Another example is Ti0.9688V0.0312O2, with a band gap of about 3.22 eV. The band gap of CeTi₂O₆ (2.7 eV) is narrower than that of KTiAsO₅ (3.29 eV). What is the band gap of CsTi0.5W1.5O6? It is approximately 3.5 eV. The band gap of Nb0.1Ti0.9 is 0 eV, as it is metallic. Ti₃S is metallic, so its band gap is 0 eV. BT2 has a 3.4 eV band gap. Titanium trisulfide (TiS₃)'s band gap is 1.07 eV. Take the band gap of Ti0.99Sn0.01O2 to be 3.32 eV. The band gap in Ti0.9375V0.0625O2 amounts to 2.91 eV.